| Material | Band gap (eV) |
|---|---|
| UPdIn | 0 |
| Ta3Pd3Te14 | 0 |
| PdS | 1.6 |
| Te2Pd | 0 |
| Pb2Pd | 0 |
| BiPd | 0 |